Cr₃B₂ is a metal (E_g = 0 eV).

Dysprosium orthochromite's forbidden gap is 3.28 eV.